In the laboratory, CsCl (Pm-3m, for a chlorine vacancy, from 200 to 460 °C, from self-diffusion and ionic conductivity, on a single crystal, for Cl) shows a migration barrier of 0.34 eV.